Some typical values of the energy gap are 0 eV for SrRu2As2, 0 eV for NbRuB, 1.9 eV for Si4P4Ru, 1.2 eV for RuSb2Te, 0 eV for Ru7B3, 0 eV for Ru2Zr, 0.3 eV for Al2Ru, 1.5 eV for BiAgOS, 0.4 eV for TlBiS2 and 2.7 eV for ZnS2.